How wide is the bandgap in CsSn2Br5? It's about 3.3 eV.

UPdSn is a metal (E_g = 0 eV).